Cd₂P₃I has a 1.74 eV band gap. ZnCd₃O₄ is characterized by a band gap of 2.8 eV. $E_g$(CsCdCl₃) = 4.75 eV. Another example is Cd₂Ta₂O₇, with a band gap of 3.35 eV.